The band gap in DyVO4 amounts to about 3.72 eV. CsDyZnS3 has a wider band gap (3.84 eV) than DyMn2O5 (1.78 eV). Another example is ZnDy2S4, with a band gap of 3.1 eV.